AlBMo is a metal (E_g = 0 eV). Nb3B2 is metallic, so its bandgap is 0 eV. B2Ir3La is a metallic conductor, and has no bandgap. What is the bandgap of Cr3B2? It has none, as it is a metal.